Band gap
- Cu0.59Ga0.575Ge0.42S2: 2.41 eV
- CdGaInS4: 2.58 eV
- Al0.4Ga0.6Sb: 1.16 eV
- GaS0.37Se0.63: 2.24 eV
- Zn0.9Ga0.1N0.1O0.9: 2.82 eV
- LiGaO2: 5.6 eV
- GaAs0.25Sb0.75: 0.68 eV
- Ga0.4In1.6Se3: 2.04 eV
- Mn2CoGa: 0 eV
- Ga0.5In0.5As: 0.72 eV